| Compound | Band gap (eV) |
|---|---|
| KZrCuS3 | 1.4 |
| K2TiCu2S4 | 2.04 |
| Cu0.735Ga0.71Ge0.285S2 | 2.11 |
| BaPrCuS3 | 2.1 |
| SrCu2O2 | 3.3 |
| CuNb2O6 | 1.9 |